- Na2Ti2Si4O13 (C2/c): unit cell (measured) 12.96 Å³ per atom
- Sm2Ni1.93Cd (P4/mbm): unit cell (measured) a = 7.436 Å, c = 3.74 Å
- Sc(MnSn)6 (P6/mmm, powder): unit cell (measured) a = 5.465 Å, c = 8.961 Å
- CdAu (Pm-3m): unit cell (measured) a = 3.32 Å, 18.30 Å³ per atom
- BaZrS3 (Pnma, powder): unit cell (measured) a = 7.061 Å, b = 9.977 Å, c = 7.014 Å
- Sm2O2S (P-3m1, powder): unit cell (measured) a = 3.893 Å
- Sr3Cr2O8 (C2/c, powder, monoclinic, C2/c setting, 1.6 K): unit cell (measured) a = 9.66 Å, b = 5.544 Å, c = 13.788 Å
- TbOs2Si2 (I4/mmm): unit cell (measured) a = 4.134 Å, c = 9.725 Å
- SrCuTe2O6 (P4132): unit cell (measured) a = 12.473 Å, 16.17 Å³ per atom
- CeCo2P2 (I4/mmm): unit cell (measured) a = 3.895 Å, c = 9.604 Å
- LiGaSi2O6 (C2/c, powder, 295 K): unit cell (measured) a = 9.593 Å, b = 8.584 Å, c = 5.284 Å
- Ba2ZnSb2 (Ibam, 200 K): unit cell (measured) a = 7.192 Å, b = 14.133 Å, c = 6.96 Å, 35.37 Å³ per atom
- K3ErCl6 (P21/c): unit cell (measured) 29.79 Å³ per atom
- La3Ni4Ge4 (Immm): unit cell (measured) a = 4.202 Å, b = 4.217 Å, c = 24.031 Å
- C29H20BNO2 (P-1, 293 K): unit cell (measured) 10.27 Å³ per atom
- H4C6IClO (P21/c, 150 K): unit cell (measured) 13.91 Å³ per atom